The accepted value for the bandgap of Y₂Cl₃ is 1.14 eV. The valence and conduction bands of Y₂S₃ are separated by 2.58 eV. For Pt₃Y₇, the bandgap is zero. Rh₂Y₃ is a metal (E_g = 0 eV). What is the bandgap of Y₅Si₃? It has none, as it is a metal. Another example is YMn₂O₅, with a bandgap of around 1.21 eV. Y₂O₂S (E_g = 4.7 eV) is a wide-gap material. What is the bandgap of Rh₃Y₇? It has none, as it is a metal. YB₂ is a metallic conductor, and has no bandgap. What is the bandgap of Sr₂YTaO₆? It is 4.7 eV.